Zinc(II) sulfide possesses an energy gap of around 3.67 eV.

The energy gap is 3.9 eV in La₂TiZnO₆, against 3.8 eV in Sr2Ni0.6Zn0.4TeO6.

ZnSe0.5Te0.5 is characterized by an energy gap of about 2.3 eV.

The conduction band of Li0.95Zn0.05Ge1.95Ga0.05N3 lies 3.81 eV above its valence band.

Cu₅Zn₈ has an energy gap of 0 eV. It is a metal.

What is the energy gap of InGaZn₉O₁₂? It is 3.02 eV.

How wide is the energy gap in Zn₅CdSe₆? It's 2.43 eV.

For lithium zinc thiophosphate (LiZnPS₄), $E_g$ = 3.38 eV.

With an energy gap of 3.28 eV, Ag₂ZnSiS₄ is a wide-gap material.